The valence and conduction bands of Sr(ZnSb)2 are separated by approximately 0.27 eV.

For SrPd2Ge2, the gap is zero.

Sr3BiN exhibits a gap of around 0.89 eV.

The gap of Ba0.35Sr0.65Si2 is 1.15 eV.